ThNI (P4/nmm) | measured | unit cell a = 4.107 Å, c = 9.242 Å
C28H20N2O2S2 (P21/c, 123 K) | measured | unit cell b = 11.341 Å
NiP2H24C4O14 (P21/c, 115 K) | measured | unit cell 8.92 Å³ per atom
LaCo4Ga (P6/mmm, 293 K) | measured | unit cell a = 5.16 Å, c = 4.018 Å
PtC2S2O8F2 (P21/c, 300 K) | measured | unit cell 15.75 Å³ per atom
HgC4N3H5Cl2 (P21/m, 294 K) | measured | unit cell 12.69 Å³ per atom
Y4PtGa12 (Im-3m) | measured | unit cell a = 8.53 Å
NaBH4 (P-421c, powder, 10 K) | measured | unit cell a = 4.332 Å, c = 5.869 Å